Values from experiment

[measured] Pt5Se4 (P21/c, load 0.147 N): Vickers hardness = 4.5 GPa
[measured] NbMo (Im-3m, load 98 N): Vickers hardness = 3.9 GPa
[measured] Ti2AlC (P63/mmc): Vickers hardness = 5.5 GPa
[measured] Tl9.2Sm0.8Te6 (I4/mcm, load 0.196 N): Vickers hardness = 1.1 GPa
[measured] MoB (Cmcm, load 0.49 N): Vickers hardness = 24 GPa
[measured] Pt0.918Fe0.082 (Fm-3m, load 9.81 N): Vickers hardness = 1.2 GPa
[measured] Ti3SiC2 (P63/mmc, polycrystal, load 20 N): Vickers hardness = 3.7 GPa
[measured] HfNbZr (Im-3m, load 2.94 N): Vickers hardness = 2.8 GPa
[measured] CuFe2S3 (Pnma, load 0.98 N): Vickers hardness = 2 GPa
[measured] PbTe (Fm-3m, load 0.98 N): Vickers hardness = 0.35 GPa
[measured] V11Ge8 (Pnma, polycrystal): Vickers hardness = 5.2 GPa
[measured] Tl2Sn(AsS3)2 (P-3, load 0.098 N): Vickers hardness = 0.47 GPa